Ti4Co2O is metallic, so its energy gap is 0 eV. How wide is the energy gap in magnesium metatitanate (MgTiO3)? It's 3.7 eV. Titanium silicocarbide (Ti3SiC2) has no energy gap: it is a metal. Ti2S is metallic, so its energy gap is 0 eV.